Reported measurements

FeH24C2S2N6O14 (P21/c) | lab-measured | unit cell 9.34 Å³ per atom
LiMnO2 (Pmmn, powder, 12 K) | lab-measured | unit cell a = 2.806 Å, b = 4.55 Å, c = 5.747 Å
SrNi2Ge2 (I4/mmm) | lab-measured | unit cell a = 4.17 Å, c = 10.25 Å
Co2.3Fe1.7N (Pm-3m, film, 25 nm, in the basal plane) | lab-measured | unit cell a = 3.755 Å
H2CN2 (P21/c, 200 K) | lab-measured | unit cell 10.71 Å³ per atom
AlCuH8C4N8OF5 (Ima2, 298 K) | lab-measured | unit cell a = 16.331 Å, b = 8.936 Å, c = 8.288 Å, 10.80 Å³ per atom
CeInPd (P-62m, 293 K) | lab-measured | unit cell a = 7.704 Å, c = 4.019 Å, 22.95 Å³ per atom
CdC12F10 (P21/c, 297 K) | lab-measured | unit cell 13.21 Å³ per atom
Nb12O29 (C2/m) | lab-measured | unit cell 13.96 Å³ per atom
Li1.2Mn0.528Ni0.176Co0.096O2 (R-3m, powder, layered rhombohedral (hexagonal setting)) | lab-measured | unit cell c = 14.174 Å
TbH9C4N2O8 (Pca21, 290 K) | lab-measured | unit cell a = 18.362 Å, b = 6.612 Å, c = 7.622 Å, 9.64 Å³ per atom
H6C2N3 (P21/c, 295 K) | lab-measured | unit cell 7.92 Å³ per atom
ScPH4O6 (P21/c, 293 K) | lab-measured | unit cell 10.27 Å³ per atom
MgIn2O4 (Fd-3m) | lab-measured | unit cell a = 8.81 Å
Bi2Mo3O12 (P21/c, 296 K) | lab-measured | unit cell 14.13 Å³ per atom
C3H7O2N (Pna21, 293 K) | lab-measured | unit cell a = 12.026 Å, b = 6.032 Å, c = 5.829 Å, 8.13 Å³ per atom
C21H14O2Se (P1, 293 K) | lab-measured | unit cell 10.96 Å³ per atom
TiO2 (I41/amd) | lab-measured | unit cell a = 3.872 Å, c = 9.616 Å, 12.01 Å³ per atom
C10H2Br2O2S2 (C2/c, 100 K) | lab-measured | unit cell a = 21.681 Å, b = 5.678 Å, c = 17.768 Å
CaP2O6 (Cc, 273 K) | lab-measured | unit cell 12.78 Å³ per atom
LuSb2O4Cl (P4212) | lab-measured | unit cell c = 8.775 Å
Na7Co2O6 (C2/c) | lab-measured | unit cell 14.47 Å³ per atom
CsScAs2H2O8 (P21/c, 293 K) | lab-measured | unit cell 13.90 Å³ per atom
C3H4O2 (P21, 150 K) | lab-measured | unit cell 8.47 Å³ per atom
Ge0.84Sn0.16 (P63/mmc, 6-layer polytype) | lab-measured | unit cell a = 4.092 Å, c = 20.081 Å
MgH22SO15 (P-1, 250 K) | lab-measured | unit cell 9.06 Å³ per atom
UO2 (Fm-3m) | lab-measured | unit cell a = 5.468 Å, 13.63 Å³ per atom
PrGa (Cmcm) | lab-measured | unit cell a = 4.452 Å, b = 11.331 Å, c = 4.195 Å, 26.45 Å³ per atom
Sm (R-3m, 9-layer polytype, powder) | lab-measured | unit cell a = 3.622 Å
TiO2 (Pnma) | lab-measured | unit cell a = 9.459 Å, b = 2.958 Å, c = 4.902 Å, 11.43 Å³ per atom
Fe4Te3Se (P4/nmm) | lab-measured | unit cell a = 3.812 Å, c = 6.17 Å
NbAu2 (P6/mmm) | lab-measured | unit cell a = 4.61 Å, c = 2.72 Å, 16.69 Å³ per atom